compound, source, unit cell
"CuAl0.85Cr0.15O2 (R-3m, 295 K)", experimental, "a = 2.876 Å, c = 16.96 Å"
"Ca3Pd4Bi8 (Pbam, orthorhombic Ca3Pd4Bi8 type, 300 K)", experimental, "a = 10.835 Å, b = 17.079 Å, c = 4.153 Å"
"BaTi0.875Nb0.125O3 (Pm-3m, cubic perovskite, 300 K)", experimental, a = 4.015 Å
CeP2N2O8 (Imma), experimental, "a = 6.886 Å, b = 6.894 Å, c = 17.723 Å, 16.18 Å³ per atom"
"KAg2SbS3 (P-1, 293 K)", experimental, 24.70 Å³ per atom
"YCrO3 (Pnma, powder, orthorhombic perovskite, Pmnb setting, 321 K)", experimental, "a = 7.533 Å, b = 5.521 Å, c = 5.242 Å"
GeSb2Te4 (R-3m), experimental, "a = 4.25 Å, c = 41 Å"
"(NH4)2CuCl2Br2 (Cmce, powder)", experimental, "a = 16.15 Å, b = 7.244 Å, c = 7.244 Å"
"UH13C2Se2NO12 (P-1, 293 K)", experimental, 10.96 Å³ per atom
"FeAl2O4 (Fd-3m, polycrystal)", experimental, a = 8.146 Å
TaSiAs (P4/nmm), experimental, "a = 3.499 Å, c = 7.857 Å, 16.03 Å³ per atom"
Cs4IrO4 (C2/m), experimental, "b = 6.716 Å, c = 6.604 Å"
"HoCrO3 (Pnma, powder, orthorhombic distorted perovskite, Pbnm setting, 300 K)", experimental, "a = 5.246 Å, c = 7.541 Å"
"GdCu3(OH)6Cl3 (P-3m1, powder, trigonal kagome layered, 4 K)", experimental, "a = 6.792 Å, c = 5.593 Å"
"Zr2SC (P63/mmc, powder)", experimental, "a = 3.41 Å, c = 12.148 Å"
C24H12 (P21/c), experimental, "a = 10.049 Å, c = 16.094 Å"